The conduction band of magnesium silver antimonide lies approximately 0.16 eV above its valence band.

The valence and conduction bands of KAg2PS4 are separated by 2.92 eV.

ZnCu1.6Ag0.4SnSe4 has a 0.95 eV forbidden gap.

The forbidden gap of silver(I) telluride is approximately 0.06 eV.

$E_g$(Ag7PbP3S12) = 2.09 eV.

Ag5Pb2O6 is a metallic conductor, and has no forbidden gap.

Ag2ZnGeS4 has a forbidden gap of 2.5 eV.

It takes approximately 2.18 eV to lift an electron across the forbidden gap of AgGaO2 (β).

AgPbBiTe3 is a narrow-gap material with a forbidden gap of 0.28 eV.

The accepted value for the forbidden gap of AgPbSbS3 is 1.5 eV.